Table 3. Bandgap of some solids
Material	$E_g$ (eV)
Cs2AgSbBr6	1.64
CsPbBr2.4Cl0.6	2.41
HgBr2	3.6
Cs3Bi0.8Sb1.2Br9	2.45
CsPbBr2.7Cl0.3	2.36
CuBr	2.99